The conduction band of Ba1.25Sr0.75ZnWO6 lies approximately 3.34 eV above its valence band.

SrCdGeS₄ is a semiconductor. Its band gap is 2.6 eV.

Sr2Ti0.6Mn0.4O4 is a semiconductor. Its band gap is about 1.8 eV.

SrScCuS₃ is known to have a band gap of approximately 2.24 eV.